Values from experiment

## Hg (R-3m)
Experimental results
melting point: 234 K

## ZrCo (Pm-3m)
Experimental results
melting point: 1622 K

## Mg3Bi2 (Im-3m)
Experimental results
melting point: 1096 K

## TbBr3 (R-3)
Experimental results
melting point: 1103 K